For Bi₂O₂(BO₂(OH)), the band gap is approximately 2.85 eV. EuH₂ is known to have a band gap of about 1.85 eV. $E_g$(MoH₂Te₂O₈) = 3.39 eV. For Zn₂BHO₄, the band gap is approximately 5.33 eV. For Cs4HgSe4HO0.5, the band gap is 1.7 eV. H₂O exhibits a band gap of approximately 7.4 eV. For C₁₀H₄N₄S₄, the band gap is 2.61 eV. For C₇H₈N₂O₂, the band gap is 2.49 eV. What is the band gap of Cu(OH)Cl? It is about 2.4 eV. C₁₈H₁₄N₂O₂S₂ exhibits a band gap of 2.46 eV.